The bandgap of BeSe is 4.2 eV. Be is metallic, so its bandgap is 0 eV. BeO has a 10.6 eV bandgap. $E_g$(BeTe) = 2.8 eV. Zn0.59Be0.41Se has a 3.64 eV bandgap. What is the bandgap of Be22W? It has none, as it is a metal. What is the bandgap of PuBe13? It has none, as it is a metal. NbBe12 is a metal ($E_g$ = 0 eV). NpBe13 is metallic, so its bandgap is 0 eV. Cd0.95Be0.05Te possesses a bandgap of 1.64 eV.